Hg2Nb2O7
Bandgap: 1.8 eV

Lu3NbO7
Bandgap: 3.8 eV

niobium arsenide (NbAs)
Bandgap: 0 eV

Pb3Nb2O8
Bandgap: 2.72 eV

Nb6Sn5
Bandgap: 0 eV

Nb3O7F
Bandgap: 3.39 eV

samarium niobate (SmNbO4)
Bandgap: 4.95 eV

nickel(II) niobate
Bandgap: 2.2 eV

Nb3Se12I
Bandgap: 0.2 eV

niobium pentabromide (NbBr5)
Bandgap: 2.0 eV